Values from experiment

Measurements on TiGe2 (Fddd, powder) yield a unit cell of a = 8.618 Å, b = 5.037 Å, c = 8.796 Å.
Measurements on Bi0.85La0.15FeO3 (R3c) yield a unit cell of a = 5.579 Å, c = 13.777 Å.